Values from experiment

CdS (P63mc, 77 K): Fractional change of the intrinsic (lattice-limited) electron Hall mobility of CdS per unit compressive uniaxial stress, at liquid-nitrogen temperature, uncertainty 0.5 in the same unit. Negative means that the mobility falls under compression (about 2.9% per 100 MPa). The stress was uniaxial, not biaxial, applied along or across the c axis; the source's abstract gives one coefficient and no separate value for each direction by measurement -> value -2.9 1e-11 cm2/dyn